Bandgap
- Ba2N: 0 eV
- CaZn2N2: 1.9 eV
- MnSiN2: 3.5 eV
- Ca2Si5N8: 4.96 eV